The band gap of lithium magnesium nitride (LiMgN) is 3.3 eV. Magnesium (Mg) has no band gap: it is a metal. The band gap of MgAlB4 is 0 eV, as it is metallic. LiMgP has a band gap of 2.43 eV. For dimagnesium silicate, the band gap is 8.7 eV. Another example is cesium magnesium trichloride, with a band gap of 8.5 eV.